Values from experiment

PrPtMg (P-62m) by measurement -> unit cell a = 7.523 Å, c = 4.127 Å
C7H6NO4 (P-1, 180 K) by measurement -> unit cell 9.26 Å³ per atom
Cr3Os (Pm-3n) by measurement -> unit cell a = 4.677 Å, 12.79 Å³ per atom
C3H4ON2 (P21/c, 100 K) by measurement -> unit cell 8.21 Å³ per atom